Values from experiment

Researchers measured FeAgO2 (R-3m, by neutron diffraction) and found that its Néel temperature is 15 K.
When Ca2RuO4 (Pbca, from the magnetic susceptibility, on a single crystal) is measured, the Néel temperature is 113 K.
Researchers measured NdRhSn (P-62m, before ferromagnetic order sets in at 7.6 K, from anomalies in bulk properties, on a single crystal) and found that its Néel temperature is 9.8 K.
When YbMn2Sb2 (P-3m1, of the Mn moments, by susceptibility and heat capacity, on a single crystal, for Mn) is measured, the Néel temperature is 116 K.
When PrGa2 (P6/mmm, by neutron diffraction and specific heat) is measured, the Néel temperature is 7.2 K.
When EuSe (Fm-3m, roughly) is measured, the Néel temperature is 4.6 K.
Researchers measured Sr2FeWO6 (P21/c, roughly, from the magnetic response, on a polycrystal) and found that its Néel temperature is 35 K.
Researchers measured PdF2 (Pa-3, roughly, on a precipitate) and found that its Néel temperature is 180 K.